NiCl2 (R-3m, by neutron scattering) by measurement -> Néel temperature 52 K
CePtGe (Pmmn) by measurement -> Néel temperature 3.4 K
FeGe2 (I4/mcm, to an incommensurate spin-density wave) by measurement -> Néel temperature 289 K
YbMnO3 (P63cm, roughly, of the Mn moments, by neutron diffraction, on a powder, for Mn) by measurement -> Néel temperature 85 K
CaFeO2 (P-421m) by measurement -> Néel temperature 420 K
Lu(Fe2Ge)2 (Pnnm, where the crystal also turns from tetragonal to orthorhombic, by magnetic susceptibility, on a polycrystal) by measurement -> Néel temperature 36 K
EuMg2Bi2 (P-3m1, by magnetic susceptibility, on a single crystal) by measurement -> Néel temperature 6.7 K
Mn6Ni16Si7 (Fm-3m, of the Mn moments, by magnetic susceptibility, on a single crystal, for Mn) by measurement -> Néel temperature 197 K
CeFeAsO (P4/nmm, of the Fe moments, in the orthorhombic phase that forms around 150 K, from the electrical resistivity, on a single crystal, for Fe) by measurement -> Néel temperature 142 K
Cr2As (P4/nmm) by measurement -> Néel temperature 393 K
Mn3IrGe (P213, give or take 10) by measurement -> Néel temperature 225 K
CeAgAs2 (Pbcm, from the heat capacity, on a single crystal, though others report a first transition at 6 K) by measurement -> Néel temperature 4.9 K
Sr3Fe2O5Cl2 (I4/mmm, by neutron diffraction, on a powder) by measurement -> Néel temperature 590 K
ErAl3 (R-3m, by magnetisation measurements, on a single crystal) by measurement -> Néel temperature 5.7 K
UN (Fm-3m, roughly) by measurement -> Néel temperature 53 K
Yb2O3 (Ia-3) by measurement -> Néel temperature 2.3 K
CoTeMoO6 (P21212, from the magnetic susceptibility, on a single crystal) by measurement -> Néel temperature 25 K
Cu(NCS)2 (P-1, from the magnetic susceptibility, on a powder) by measurement -> Néel temperature 12 K
Mn2P2O7 (C2/m) by measurement -> Néel temperature 14 K
EuZn2As2 (P-3m1, by magnetic susceptibility and heat capacity, on a single crystal) by measurement -> Néel temperature 19 K
ErGeRh (Pnma, from the magnetisation) by measurement -> Néel temperature 9.7 K
CrPS4 (C2/m, by magnetometry, on a single crystal) by measurement -> Néel temperature 38 K
GdS (Fm-3m) by measurement -> Néel temperature 58 K
Sr2CrO4 (I4/mmm, roughly, by magnetisation, on a polycrystal) by measurement -> Néel temperature 112 K